The band gap of PbVO3Cl is around 2.25 eV.

Pb7Sb8S19 has a 1.4 eV band gap.

Ag2PbGeS4 is known to have a band gap of approximately 1.68 eV.

Another example is SnPbO3, with a band gap of about 2.8 eV.

The band gap of KPb2Cl5 is 4.79 eV.

PbS is a narrow-gap material with a band gap of around 0.41 eV.

CuPb13Sb7S24 is a semiconductor. Its band gap is about 1.44 eV.

What is the band gap of MoP2? It has none, as it is a metal.

Ag1.5Cu1.5PS4 is a semiconductor. Its band gap is 2.37 eV.

The conduction band of SiP2 lies 2.0 eV above its valence band.